What is the band gap of CePt2Sn2? It has none, as it is a metal. BaZr0.8Sn0.2O3 has a band gap of 4.5 eV.